Table 4. Band gap of some solids
Material	E_g (eV)
Ba2Mn2Sb2O	0.59
V3Sb	0